Mg2Ge0.4Si0.6 has a band gap of 0.75 eV.

Another example is Li₂ZnSiS₄, with a band gap of 3.9 eV.

What is the band gap of PrPt₃Si? It has none, as it is a metal.

Ag₂BaSiS₄ is characterized by a band gap of 2.2 eV.

Consider Os₂Si₃, which has a band gap of 2.3 eV.

Ca0.999Eu0.001MgSi2O6 is an insulator with a band gap of around 7.9 eV.

The band gap of SrSiN₂ is 4.2 eV.

Mn₁₅Si₂₆ and Si₂Al₄O₄N₄ have band gaps of 0.7 and 5.0 eV, respectively.

The band gap of Mg2Ge0.8Si0.2 is 0.71 eV.